Some typical values of the gap are 1.9 eV for SnS1.6Se0.4, 0.33 eV for PbTe0.5Se0.35S0.15, 1.92 eV for Ba2As2S4.8Se0.2 and 1.55 eV for Cu2BaSnSe3S.